CsCu2Br3
Band gap: 3.89 eV

Cu3ScS3
Band gap: 1.86 eV

SrScCuS3
Band gap: 2.24 eV

Cu2BaGeS4
Band gap: 2.49 eV